SrScCuS₃ (Eg = 2.24 eV) is a semiconductor. The band gap is 4.07 eV in Li₂ZnGeS₄, against 2.04 eV in Tl₆SI₄. It takes approximately 2.72 eV to lift an electron across the band gap of SrHgSnS₄. Take the band gap of Ca₂Sb₂O₂S₃ to be about 2.36 eV. What is the band gap of SnS₂? It is 2.2 eV.